Rh2Te is a metal ($E_g$ = 0 eV). Tellurium(VI) oxide (TeO3)'s bandgap is 3.25 eV.